Some typical values of the band gap are 1.89 eV for BiSCl, 2.3 eV for KBiP₂S₆, 0 eV for CaBi₂, 2.54 eV for Bi₁₂O₁₅Cl₆, 1.85 eV for Sr2F2Bi0.667S2, 0 eV for BiPd, 0 eV for Bi₄Rh, 3.04 eV for NaBi₃O₄Cl₂, 0 eV for Ca₃Pd₄Bi₈ and 0.5 eV for Cs₃Bi.